MgZn2 (P63/mmc) by measurement -> elastic constant C33 126.4 GPa